Copper gallium ditelluride (CuGaTe2) has a 1.23 eV bandgap.

What is the bandgap of Cu0.68Ag0.3InTe2? It is 0.9 eV.

The bandgap of Tl2Hg3Te4 is approximately 0.9 eV.

PbTe0.5Se0.35S0.15 is a narrow-gap material. Its bandgap is 0.33 eV.

Zn2Te3O8 possesses a bandgap of 3.75 eV.

The conduction band of SiBiTe3 lies 0.25 eV above its valence band.

The bandgap of Hg3Te2I2 is 1.93 eV.

Consider gallium(III) telluride (Ga2Te3), which has a bandgap of 1.1 eV.

Mn(BiTe2)2 possesses a bandgap of 0.17 eV.

With a bandgap of 2.36 eV, ZnS0.5Te0.5 is a semiconductor.